Some typical values of the energy gap are 0.9 eV for Rb₄CuSb₂Cl₁₂, 4.4 eV for HgCl₂, 2.86 eV for CsPbBr0.3Cl2.7, 2.01 eV for Ag₆PS₅Cl, 1.52 eV for Te₃Cl₂ and 4.39 eV for CuAlBr₂Cl₂.